Band gap
- PrCrO3: 3.2 eV
- RbIO3: 4.0 eV
- Li2CO3: 7.5 eV
- BaLa2Ti3O10: 3.33 eV
- Rb2Cd(SeO3)2: 4.75 eV
- Cs2HgSe2(H2O)2: 2.4 eV